Cobalt(III) oxide (Co₂O₃) is a semiconductor. Its energy gap is around 1.8 eV. Ba₂CoWO₆ is a semiconductor whose energy gap is about 2.46 eV.